| formula | Young's modulus [GPa], experimental |
|---|---|
| PrPO4 (P21/c, polycrystal) | 164 |
| Ti0.28Ta0.69V0.03C (Fm-3m) | 539 |
| TiSi2 (Fddd, polycrystal) | 244 |
| ZnS (F-43m) | 87.6 |
| Ta0.33Fe0.335Al0.335 (P63/mmc) | 290 |
| ThO2 (Fm-3m, polycrystal, 298 K) | 261 |
| CuSbSe2 (Pnma) | 53 |
| B4C (R-3m, polycrystal, 295 K) | 457 |
| Ti4ZrC4N (Fm-3m) | 500 |
| WC (P-6m2) | 637 |
| Zr0.942Y0.058O1.971 (P42/nmc, 99.7% dense) | 213 |
| Eu (Im-3m) | 18.2 |
| Cu3Sn (Pmmn, polycrystal) | 143 |
| TiNiSn (F-43m) | 171.6 |
| Ta7Fe6 (R-3m) | 257 |
| TaC0.94 (Fm-3m, 98.3% dense) | 458 |
| HfNbTaTiVC5 (Fm-3m, 300 K) | 503 |
| Pr (P63/mmc, 4-layer polytype) | 37.3 |
| Mg1.97Li0.03Si0.3Sn0.7 (Fm-3m, doped, cubic antifluorite) | 84 |
| Al2O3 (R-3c, film, along c) | 474.6 |
| Sc (P63/mmc) | 74.4 |
| Ta0.28Fe0.72 (P63/mmc) | 307 |
| Ti0.545Zr0.455B2 (P6/mmm, 97% dense) | 523 |
| NiAu (Fm-3m) | 101 |